Values from experiment

Experiments find that AgC6O3NH6S (P21/c, 293 K) has a unit cell of 10.67 Å³ per atom.